As measured, PH5C2SN3O3 (P21/c, 120 K) is found to have a unit cell of 11.68 Å³ per atom. BeCl2 (Ibam) was studied experimentally, and its unit cell equals a = 5.285 Å, b = 9.807 Å, c = 5.227 Å, 22.58 Å³ per atom. Cs3FeMo4O15 (P21/c, 293 K) was studied experimentally, and its unit cell equals 18.21 Å³ per atom. FeH11C3S2NO10 (P-1, 298 K) was studied experimentally, and its unit cell equals 9.57 Å³ per atom. As measured, LaSb (Fm-3m) is found to have a unit cell of a = 6.475 Å, 33.93 Å³ per atom. As measured, Sr2Al3Si3HO13 (Pnma) is found to have a unit cell of a = 16.355 Å, b = 5.598 Å, c = 10.26 Å, 10.68 Å³ per atom. Cr2CuS4 (Fd-3m) was studied experimentally, and its unit cell equals a = 9.82 Å, 16.91 Å³ per atom. C2H6N6O2 (P-1, 273.15 K) was studied experimentally, and its unit cell equals a = 5.211 Å, b = 7.849 Å, c = 7.88 Å. CaSiO3 (P21/c) was studied experimentally, and its unit cell equals 13.22 Å³ per atom. TeO3 (R-3c, powder) was studied experimentally, and its unit cell equals a = 4.9 Å, c = 13.02 Å. SrPH3O4 (P21/c) was studied experimentally, and its unit cell equals 11.58 Å³ per atom. SmRu2PC (Cmcm) was studied experimentally, and its unit cell equals c = 7.099 Å. As measured, CH8N10 (P-1, 173 K) is found to have a unit cell of 9.55 Å³ per atom. Fe3Si0.2P0.8 (I-4) was studied experimentally, and its unit cell equals a = 9.117 Å, c = 4.478 Å. As measured, HfAl (Cmcm) is found to have a unit cell of a = 3.253 Å, b = 10.822 Å, c = 4.28 Å. Ba8Sr(BN2)6 (Fd-3m, powder) was studied experimentally, and its unit cell equals a = 15.951 Å. CaTi4Cu3O12 (Im-3) was studied experimentally, and its unit cell equals a = 7.391 Å, 10.09 Å³ per atom. As measured, VCu3Se4 (P-43m, powder) is found to have a unit cell of a = 5.569 Å. As measured, C6H16ON12Cl2 (C2/m, 293 K) is found to have a unit cell of 9.61 Å³ per atom. Mn6RhPt (Pm-3m, 295 K) was studied experimentally, and its unit cell equals a = 3.82 Å. As measured, LiFePHO5 (P-1, 293 K) is found to have a unit cell of 9.71 Å³ per atom. As measured, Ag2BiO3 (Pc) is found to have a unit cell of 14.99 Å³ per atom. As measured, Na9ScMo6O24 (R-3, 295 K) is found to have a unit cell of a = 15.009 Å, c = 19.194 Å, 15.60 Å³ per atom. C4HBr2S (C2/c, 293 K) was studied experimentally, and its unit cell equals 18.15 Å³ per atom. Ba1.54Sr2.46BiTbB4O13 (P63/mmc, hexagonal oxyborate, 300 K) was studied experimentally, and its unit cell equals a = 5.365 Å, c = 26.066 Å. As measured, Ta0.5Ti0.5B2 (P6/mmm) is found to have a unit cell of a = 3.05 Å, c = 3.246 Å. PdTe0.91Bi0.09 (P63/mmc) was studied experimentally, and its unit cell equals a = 4.161 Å, c = 5.67 Å. ZrAlNi2 (Fm-3m) was studied experimentally, and its unit cell equals a = 6.12 Å. As measured, SmZnPb (P63/mmc, powder) is found to have a unit cell of a = 4.581 Å, c = 16.238 Å. As measured, Ag5Pb2O6 (P-31m) is found to have a unit cell of a = 5.932 Å, c = 6.41 Å, 15.03 Å³ per atom. As measured, C6H5O3NSF4 (P21/c, 293 K) is found to have a unit cell of 11.78 Å³ per atom. As measured, Ca2MnWO6 (P21/c, powder, 295 K) is found to have a unit cell of a = 5.456 Å.